Some typical values of the bandgap are 1.47 eV for GaCuO2 (Pna21) and 2.3 eV for La3GaS5O.